| composition | Sommerfeld coefficient [mJ/(mol K²)], experimental |
|---|---|
| UAlRh (P-62m) | 75 |